Zn0.76Ga0.24N0.24O0.76 is known to have a forbidden gap of 2.83 eV.

For MoN, the forbidden gap is zero.

The forbidden gap of MnC₂(SN)₂ is 4.2 eV.

The forbidden gap in C₁₆H₂₂Br₆F₂N₂Sn amounts to about 2.58 eV.